Measured properties

composition & method & unit cell \\
\hline
CaCO3 (R-3c) & experiment & a = 4.987 Å, c = 17.051 Å, 12.24 Å³ per atom \\
TiTe2 (P-3m1) & experiment & a = 3.777 Å, c = 6.498 Å \\
CaSi2B2O8 (Pnma) & experiment & a = 8.01 Å, b = 7.72 Å, c = 8.75 Å, 10.41 Å³ per atom \\
NaBiS2 (Fm-3m) & experiment & a = 5.775 Å \\